E_g(Sr2CaWO6) = 3.6 eV.

The conduction band of Li2SrTa2O7 lies approximately 3.9 eV above its valence band.

For strontium pyroniobate (Sr2Nb2O7), E_g = 3.9 eV.

With a band gap of about 3.6 eV, SrSi6N8 is a wide-gap material.

It takes 1.07 eV to lift an electron across the band gap of SrFBiS2.

Strontium oxide exhibits a band gap of 5.8 eV.